Values from experiment

Measurements on H2CN2 (Pbca, give or take 6.1) yield a lattice energy of 79.6 kJ/mol.